Experimental results

compound	value (experimental) [degrees]
Bi2Se3 (C2/m, powder): Monoclinic angle beta of C2/m beta-Bi2Se3 under a pressure of 13.5 GPa at room temperature (cell with a = 14.007, b = 3.829, c = 8.471 A)	88.31
LaNbO4 (C2/c, polycrystal, I2/c setting, 295 K): Monoclinic angle beta of LaNb0.8As0.2O4 (20% of Nb replaced by As) at room temperature, in the body-centred I2/c setting, where 90 degrees is the tetragonal scheelite limit	91.705
C22H14 (P-1, powder): Triclinic angle alpha (between b and c, cell with a < b < c) of pentacene at 4.96 GPa hydrostatic pressure, up from 76.109 degrees at ambient pressure	80.405
PbS (Fm-3m, nanostructure): Primitive-cell rhombohedral angle of R3m-distorted PbS in 7.7 nm oleate-capped quantum dots (60 degrees in rocksalt; a smaller angle means stretching along [111], attributed to ligand-induced tensile stress)	59.7
LaCrO3 (Pnma, powder): Cr-(O,N)-Cr bond angle at the equatorial (8-fold) anion site in LaCrO2.72N0.28 at room temperature, averaged over O and N (180 degrees would be untilted octahedra)	161.5
Ce (Fm-3m): Monoclinic angle beta of alpha''-Ce at 56 kbar, in the two-atom body-centred (I2/m) cell, where undistorted fcc would have 90 degrees	91.73
SiO2 (P3221): Si-O-Si bond angle of alpha-quartz under 61.4 kbar of hydrostatic compression; it closes from 143.73 degrees at 1 atm	134.2
TaGaO4 (P2/c, powder): Monoclinic angle beta of Cr-doped GaTaO4 with 70% of the Ta replaced by Nb, up from 90.394 degrees without Nb	90.556